The forbidden gap of LiAlB14 is 1.82 eV. Pd2ZrAl is metallic, so its forbidden gap is 0 eV. How wide is the forbidden gap in zinc aluminum selenide? It's approximately 3.5 eV. What is the forbidden gap of BaFe2Al9? It has none, as it is a metal.